Reported measurements

[measured] HoSi2Rh2 (I4/mmm, of the Ho moments, with k = (0, 0, 1), by neutron diffraction, at low temperature, for Ho): magnetic order = antiferromagnetic
[measured] CrSbSe3 (Pnma, at 1.8 K, by magnetometry, on a single crystal): magnetic order = ferromagnetic
[measured] NiO (R-3m, rock salt, weakly rhombohedral antiferromagnetic phase): magnetic order = antiferromagnetic
[measured] FeHO2 (Pnma, with a magnetic cell the same as the crystal's, at 65 K, by neutron diffraction, on a powder): magnetic order = antiferromagnetic
[measured] TbGa2 (P6/mmm, incommensurate, with k = (1/3, 1/3, 0.189), by neutron diffraction, on a powder, at low temperature): magnetic order = antiferromagnetic
[measured] USbTe (P4/nmm, tetragonal P4/nmm): magnetic order = ferromagnetic
[measured] CEr2Fe2Si2 (C2/m, of the Er moments, by neutron powder diffraction, on a polycrystal, at low temperature, for Er): magnetic order = antiferromagnetic
[measured] LaCo0.5Rh0.5O2.25 (I4/mcm, powder, anion-deficient tetragonal perovskite, Co/Rh disordered, 2 K): magnetic order = antiferromagnetic